Tm2MnCoO6 (P21/c, powder, 295 K) was studied experimentally, and its unit cell equals b = 5.552 Å. As measured, Nb2Bi2PbO9 (P4/mmm) is found to have a unit cell of a = 5.545 Å, c = 25.687 Å, 14.10 Å³ per atom. As measured, CuCu3V4O12 (Im-3, polycrystal) is found to have a unit cell of a = 7.248 Å. CeIr5 (P6/mmm) was studied experimentally, and its unit cell equals a = 5.282 Å, c = 4.328 Å, 17.43 Å³ per atom. Zn0.07Cd0.93S (P63mc) was studied experimentally, and its unit cell equals a = 4.113 Å, c = 6.677 Å. As measured, YbAl3C3 (P63/mmc) is found to have a unit cell of c = 17.113 Å. As measured, LiPN2 (I-42d) is found to have a unit cell of a = 4.575 Å, c = 7.118 Å, 9.31 Å³ per atom. In0.95Ag4.05 (Fm-3m) was studied experimentally, and its unit cell equals a = 4.15 Å. As measured, In2Ni3Se2 (R-3m) is found to have a unit cell of a = 5.42 Å, c = 14.214 Å. CeRhIn2 (Cmcm, polycrystal) was studied experimentally, and its unit cell equals c = 7.927 Å. NaAgF4 (I4/mcm) was studied experimentally, and its unit cell equals a = 5.54 Å, c = 10.56 Å, 13.50 Å³ per atom. As measured, Sr2YbReO6 (P21/c, powder) is found to have a unit cell of b = 5.78 Å.